$E_g$(FeGa2.466Al0.534) = 0.35 eV. The accepted value for the bandgap of nickel fluoride (NiF2) is 9.0 eV. Pb2Ti4O9F2's bandgap is about 3.0 eV. For RbPbCO3F, the bandgap is 4.1 eV. LaSeF (P4/nmm) possesses a bandgap of 2.2 eV. PrSF is a semiconductor with a bandgap of approximately 2.6 eV.